Li₂O₂
Band gap: 3.0 eV

Ca₂Sb₂O₂S₃
Band gap: 2.36 eV

TeO₃
Band gap: 3.25 eV

PbO (tetragonal)
Band gap: 1.9 eV

Si₄Al₂O₂N₆
Band gap: 6.2 eV

K₂Fe₄O₇
Band gap: 1.44 eV

Co(IO₃)₂
Band gap: 3.7 eV

In(OH)₃
Band gap: 5.15 eV

Li₂ZrTeO₆
Band gap: 4.06 eV

ZnSb₂O₆
Band gap: 3.38 eV